Values from experiment

Q: What work function has been measured for Gd (P63/mmc, film, hcp)?
A: 2.9 eV.

Q: What work function has been measured for Rh (Fm-3m, (111) face)?
A: 5.6 eV.

Q: What work function has been measured for MoS2 (P63/mmc, film, 2 layers)?
A: 4.55 eV.

Q: What work function has been measured for BaB6 (Pm-3m, (100) face, 300 K)?
A: 3.4 eV.

Q: What work function has been measured for GaSe (R-3m, film, 2 layers)?
A: 4.2 eV.

Q: What work function has been measured for Pd (Fm-3m, (100) face)?
A: 5.3 eV.

Q: What work function has been measured for C (P63/mmc, monolayer, graphene)?
A: 4.39 eV.

Q: What work function has been measured for Au (Fm-3m, (110) face)?
A: 5.16 eV.

Q: What work function has been measured for Pt (Fm-3m, (111) face)?
A: 5.91 eV.

Task: give the experimental result for V2O5 (Pmmn, surface, (001) face, orthorhombic layered).
Answer: work function 6.7 eV

Task: give the experimental result for W (Im-3m, (211) face).
Answer: work function 4.76 eV

Q: What work function has been measured for LaFeSi (P4/nmm, powder)?
A: 3.2 eV.